TaReSi is a metal ($E_g$ = 0 eV).

The forbidden gap of Ho2Al3Si2 is 0 eV, as it is metallic.

The forbidden gap of Zr5Si3 is 0 eV, as it is metallic.

LaPtSi is a metallic conductor, and has no forbidden gap.